SnS0.4Se1.6
Bandgap: 1.41 eV

RuS2
Bandgap: 1.3 eV

La2CuSbS5
Bandgap: 2.06 eV

BiS2
Bandgap: 1.1 eV

Na2Ga2GeS6
Bandgap: 3.29 eV

LiBa2InS4
Bandgap: 3.05 eV